Reported measurements

- MgF2 (P42/mnm, 300 K): Pressure of the rutile to CaCl2-type (Pnnm) transition of MgF2 at 300 K, from extrapolating the squared orthorhombic strain to zero: value (lab-measured) 8.6 GPa
- CuFe2S3 (Pnma, powder, orthorhombic to hexagonal NiAs-type, 300 K): onset on compression, large hysteresis: value (lab-measured) 3.3 GPa
- Sm2Ir2O7 (Fd-3m, powder, cubic pyrochlore, 300 K): iso-structural transition, rearrangement of IrO6 octahedra: value (lab-measured) 11.2 GPa
- CeRhIn5 (P4/mmm, 0 K): antiferromagnetic to paramagnetic, T_N extrapolated to 0 K (Pc): value (lab-measured) 2.3 GPa
- In2O3 (Ia-3, powder): Zero-pressure bulk modulus, -V dP/dV, of cubic In2O3 from its volume decrease under quasi-hydrostatic compression at room temperature (second-order Birch-Murnaghan fit, B0' fixed at 4; uncertainty 10 GPa): value (lab-measured) 184 GPa
- Ar (Fm-3m, 296 K): Lowest pressure at which hcp argon is first detected in fcc argon at 296 K; the change is partial, is helped by non-hydrostatic stress, and this is not an equilibrium phase boundary: value (lab-measured) 4.2 GPa
- Xe (P63/mmc): Pressure at which the indirect band gap of hcp xenon closes, from optical absorption (uncertainty 5 GPa). Compression narrows the gap; the load is pressure in a diamond-anvil cell, not biaxial strain: value (lab-measured) 132 GPa
- ZrH2 (I4/mmm, powder): Zero-pressure isothermal bulk modulus B0 = -V dP/dV of tetragonal ZrH2, 119 ± 6 GPa, from a third-order Birch-Murnaghan fit to the fall in volume under hydrostatic pressure up to 34.9 GPa, fitted together with B0' = 7.7: value (lab-measured) 119 GPa
- Sn(PbO2)2 (P42/mbc): Approximate pressure at which Pb2SnO4, colourless at ambient pressure, has turned red (yellow near 3 GPa, brown near 8 GPa), a reversible visual sign that the band gap narrows under pressure; no gap value was measured, and the cell is orthorhombically distorted (Pbam) at these pressures: value (lab-measured) 6 GPa
- Rb2S (Fm-3m, powder, 295 K): Upper limit on the pressure at which cubic antifluorite Rb2S (Fm-3m) transforms to the orthorhombic anticotunnite structure (Pnma) on compression at room temperature. The transition was only bracketed, between 1 bar and this pressure: value (lab-measured) 0.7 GPa
- SmFeO3 (Pnma, powder, orthorhombic perovskite): isostructural Pnma to Pnma transition, increasing pressure: value (lab-measured) 41 GPa
- Ga2O3 (C2/m): Zero-pressure bulk modulus of bulk β-Ga2O3 from an equation-of-state fit to its volume under pressure, with a fitted pressure derivative B0' of 2.4: value (lab-measured) 202 GPa
- P (Cmce): Approximate hydrostatic pressure at which the band gap of bulk black phosphorus closes (semiconductor to semimetal), from the linear redshift of its infrared absorption edge: value (lab-measured) 1.8 GPa
- NbC (Fm-3m, 295 K): Resistance of the cell volume to pressure, B0 = -V dP/dV at zero pressure (positive: volume shrinks under pressure), from the room-temperature compression curve up to 38.0 GPa, fitted together with dB/dP = 6.2(1.5); uncertainty 6 GPa: value (lab-measured) 281 GPa
- EuPd3S4 (Pm-3, powder, cubic to tetragonal, 300 K): onset of cubic Pm-3 to tetragonal P4/mmm transition; coexistence up to about 32 GPa: value (lab-measured) 20 GPa
- V (Im-3m, powder, bcc to rhombohedral): bcc to rhombohedral, He medium: value (lab-measured) 69 GPa
- Ti (P63/mmc, 1273 K): Isotropic (polycrystal) shear modulus of Ti after the change from hcp to bcc (beta), at 1000 C; the bcc phase's own value, not a difference (about 5% below hcp Ti near the transition): value (lab-measured) 20.7 GPa
- Si2Mo (I4/mmm, powder): Bulk modulus B0 = -V dP/dV at zero pressure of tetragonal MoSi2, from a Birch-Murnaghan fit (pressure derivative B0' = 4) to the unit-cell volume measured up to 41.1 GPa at room temperature; positive means the volume shrinks under pressure, with the a axis compressing more than the c axis. Uncertainty 2.1 GPa: value (lab-measured) 222.1 GPa
- Hf (P63/mmc): Elastic constant C12 of the high-temperature bcc (beta) phase of Hf, which forms from hcp Hf on heating (value for the bcc phase itself, not a difference): value (lab-measured) 103 GPa
- ScB2 (P6/mmm): Bulk modulus of ScB2, B = -V dP/dV, from the shrinking of the unit-cell volume under pressure in X-ray diffraction (positive: the volume falls as pressure rises; uncertainty 2 GPa; no phase transformation seen up to about 20 GPa): value (lab-measured) 196 GPa
- V (Im-3m, bcc to rhombohedral, 300 K): bcc to rhombohedral transition under hydrostatic compression: value (lab-measured) 62 GPa
- MgGeO3 (R-3): Bulk modulus of the MgO6 octahedron in ilmenite-type MgGeO3 under hydrostatic pressure (not uniaxial stress), -V dP/dV of the octahedron's volume; the octahedron shrinks on compression, and a smaller value means it shrinks faster: value (lab-measured) 139 GPa
- TiSi2 (Fddd, powder): Approximate pressure up to which TiSi2 keeps its C54 structure on compression at ambient temperature (the highest pressure reached, with no transition seen, so a lower bound on any transition pressure): value (lab-measured) 52 GPa
- Mo3Sb7 (Im-3m, tetragonal to cubic Ir3Ge7 type): first-order tetragonal to cubic transition at low temperature, centre of coexistence region: value (lab-measured) 10 GPa